The band gap of TaPbS₂ is 0 eV, as it is metallic. Tl₄PbI₆ (Eg = 2.35 eV) is a semiconductor. Pb₃Nb₂O₈ is known to have a band gap of about 2.72 eV. With a band gap of about 0.16 eV, Pb0.93Sn0.07Te is a narrow-gap material. Another example is Pb₃Sb₈S₁₅, with a band gap of around 1.6 eV. PbMo₆Se₈ is a metallic conductor, and has no band gap.